Band gap
- Ce3PdIn11: 0 eV
- Li2In2SiSe6: 2.54 eV
- InSb2S4Cl: 1.8 eV
- Zn5In2S8: 2.84 eV